Band gap
- NdCuO2: 3.14 eV
- Nd2Se3: 1.6 eV
- Nd2S3: 2.65 eV
- Lu0.5Nd0.5VO4: 3.65 eV
- NdTe2: 0.48 eV
- NdFeO3: 2.06 eV